Cd0.95Be0.05Te exhibits a band gap of 1.64 eV.

How wide is the band gap in Cd0.99Be0.01Te? It's 1.53 eV.

Take the band gap of manganese telluride to be about 1.3 eV.

Consider ytterbium monotelluride, which has a band gap of about 1.8 eV.

Cu0.88Ag0.1InTe2 has a 0.96 eV band gap.

The band gap in lithium gallium ditelluride amounts to 2.31 eV.